Values from experiment

In the laboratory, SrRuO3 (Pnma, powder, for Ru) shows an ordered moment of 1.4 μB. In the laboratory, BiNp (Fm-3m, for Np) shows an ordered moment of 2.42 μB.